Reported measurements

Si2N2O (Cmc21, at 589 nm, middle principal value) by measurement -> refractive index 1.855
KHSO4 (Pbca, at 589 nm, greatest principal value) by measurement -> refractive index 1.491